Experimental results

compound, source, unit cell
"Li2FeSiO4 (Pnma, powder, orthorhombic Pmnb polymorph, Pmnb setting, 300 K)", experimental, "a = 6.28 Å, b = 10.652 Å, c = 5.037 Å"
KNiC2N4HS2 (P21/c), experimental, 18.15 Å³ per atom
Cu2ZnSn0.8Si0.2Se4 (I-42m), experimental, "a = 5.675 Å, c = 11.299 Å"
Li3Pb (Fm-3m), experimental, "a = 6.687 Å, 18.69 Å³ per atom"
K2PtC4N4Cl2 (P21/c), experimental, 20.15 Å³ per atom
"EuCuAs (P63/mmc, powder, hexagonal Ni2In-type, 20 K)", experimental, "a = 4.233 Å, c = 8.235 Å"
"HfTe5 (Cmcm, powder, 295 K)", experimental, "a = 3.971 Å, b = 14.499 Å, c = 13.729 Å"
"C5H5Cl3CuN (P-1, 293 K)", experimental, 12.58 Å³ per atom
"C2H2N3 (Fdd2, 173 K)", experimental, "a = 14.014 Å, b = 17.049 Å, c = 4.997 Å, 10.66 Å³ per atom"
LiHS (Ama2), experimental, "a = 6.157 Å, b = 5.618 Å, c = 5.515 Å, 15.90 Å³ per atom"
"AgC6N5H4 (P-1, 298 K)", experimental, 11.02 Å³ per atom
Ba2NiP2O8 (P21/c), experimental, 14.42 Å³ per atom
SiPb2S4 (P21/c), experimental, 24.43 Å³ per atom
"Rb2PaF7 (C2/c, 100 K)", experimental, 16.35 Å³ per atom
"In2Ni3Se2 (R-3m, powder, 295 K)", experimental, "a = 5.43 Å, c = 14.24 Å"
Pr2Ta2O9 (P21/c), experimental, 14.02 Å³ per atom
"C6H10N20O6 (P-1, 173 K)", experimental, "a = 6.657 Å, b = 8.373 Å, c = 8.594 Å"
CsGaS2 (C2/c), experimental, 30.83 Å³ per atom
"C6H11O2N (P21/c, 293 K)", experimental, 8.11 Å³ per atom
Cu0.926Pd0.734Sn (P63/mmc), experimental, "a = 4.312 Å, c = 5.386 Å"
"NpAgSeO5 (P-1, 193 K)", experimental, 14.67 Å³ per atom
La3AlN (Pm-3m), experimental, a = 5.09 Å
Cd(GaO2)2 (Fd-3m), experimental, a = 8.601 Å
"Eu2TaO2.80N1.20 (I41/acd, powder, n = 1 Ruddlesden-Popper, tetragonal superstructure with doubled c, 300 K)", experimental, "a = 5.719 Å, c = 25.001 Å"